NaLuS2 (R-3m, 300 K) by measurement -> unit cell a = 3.891 Å, c = 19.85 Å, 21.69 Å³ per atom
LiMnPO4 (Pnma, powder, olivine-type orthorhombic, Pnma setting, 300 K) by measurement -> unit cell b = 6.095 Å
EuFe0.25Ru1.75As2 (I4/mmm) by measurement -> unit cell a = 4.149 Å, c = 10.864 Å
CsMo2P2O11 (P21/c) by measurement -> unit cell 15.27 Å³ per atom
Ho2Ni0.95Si2.95 (P6/mmm, 295 K) by measurement -> unit cell a = 3.953 Å, c = 4 Å
Na9V14O35 (P2/c, 293 K) by measurement -> unit cell 12.92 Å³ per atom
Ge0.97Sn0.03 (Fd-3m, diamond cubic) by measurement -> unit cell a = 5.694 Å
BaNa2Al4Si4O16 (Iba2) by measurement -> unit cell a = 8.54 Å, b = 10.013 Å, c = 16.79 Å, 13.29 Å³ per atom